compound	value (lab-measured) [% of site occupancy]
Ge2Sb2Te5 (P-3m1, 293 K): Share of the inner cation site (near the centre of the nine-layer slab) occupied by Sn in trigonal Ge1.3Sn0.7Sb2Te5, where Sn replaces 35% of the Ge; the rest of this site is 47.2% Ge and 40.2% Sb	12.6